Laboratory data

MgTi2O5 (Cmcm, powder, 298 K) | lab-measured | formation enthalpy -2508 kJ/mol
Na2WO4 (Fd-3m) | lab-measured | formation enthalpy -1545 kJ/mol